Measured properties

[lab-measured] KF (Fm-3m, 298 K): formation enthalpy = -568.7 kJ/mol
[lab-measured] C14H10 (P21/c, 298.15 K): formation enthalpy = 127.5 kJ/mol
[lab-measured] Nb3Al (Pm-3n, powder, 298 K): formation enthalpy = -77 kJ/mol
[lab-measured] LaZn4 (Cmcm, give or take 0.031, at 298 K, by solution calorimetry in tin): formation enthalpy = -162 kJ/mol
[lab-measured] BiS0.4Se0.6I (Pnma, 298 K): formation enthalpy = -106.4 kJ/mol
[lab-measured] ThRu2 (Fd-3m): formation enthalpy = -86.69 kJ/mol
[lab-measured] Fe3C (Pnma, powder): formation enthalpy = 19 kJ/mol
[lab-measured] PdS2 (Pbca, 298 K): formation enthalpy = -81 kJ/mol
[lab-measured] ReO3 (Pm-3m, 298 K): formation enthalpy = -588.9 kJ/mol
[lab-measured] PaBr4 (I41/amd, 298 K): formation enthalpy = -826.9 kJ/mol
[lab-measured] SrCl2H12O6 (P321): formation enthalpy = -2624 kJ/mol
[lab-measured] Zn3As2 (I41/acd): formation enthalpy = -136.4 kJ/mol
[lab-measured] C18H12 (C2/c, 298.15 K): formation enthalpy = 145 kJ/mol
[lab-measured] ZnTe (F-43m, 298 K): formation enthalpy = -120 kJ/mol
[lab-measured] NiAl (Pm-3m): formation enthalpy = -120 kJ/mol
[lab-measured] TiAl (P4/mmm): formation enthalpy = -80.2 kJ/mol
[lab-measured] TiAl1.6Zn1.4 (Pm-3m, 300 K): formation enthalpy = -136 kJ/mol
[lab-measured] YH2 (Fm-3m): formation enthalpy = -219.6 kJ/mol
[lab-measured] MoSi2 (I4/mmm, 298 K): formation enthalpy = -131 kJ/mol
[lab-measured] HgO (Pnma, 298 K): formation enthalpy = -91 kJ/mol
[lab-measured] MgCu2 (Fd-3m): formation enthalpy = -38.09 kJ/mol
[lab-measured] K3AlF6 (I41/a, 298 K): formation enthalpy = -3330 kJ/mol
[lab-measured] Cu6As4S9 (P1, at 298 K, by electromotive force measurements): formation enthalpy = -434 kJ/mol
[lab-measured] YRh2 (Fd-3m, powder): formation enthalpy = -196.2 kJ/mol
[lab-measured] Mg1.935Pd1.065 (Fd-3m, Mg2Pd intermetallic): formation enthalpy = -162.9 kJ/mol
[lab-measured] ThSiO4 (P21/c, by oxide melt solution calorimetry): formation enthalpy = -2111 kJ/mol
[lab-measured] Y2Zn17 (R-3m, 298 K): formation enthalpy = -533 kJ/mol
[lab-measured] PuGa6 (P4/nbm): formation enthalpy = -238.1 kJ/mol
[lab-measured] SiPt2 (I4/mmm, 298.15 K): formation enthalpy = -190 kJ/mol
[lab-measured] PbO (P4/nmm, tetragonal alpha-PbO): formation enthalpy = -221 kJ/mol
[lab-measured] ZnC2O4 (P21/c, powder): formation enthalpy = -984.7 kJ/mol
[lab-measured] Ag3AuSe2 (I4132, at 298 K, by galvanic cell measurements): formation enthalpy = -77 kJ/mol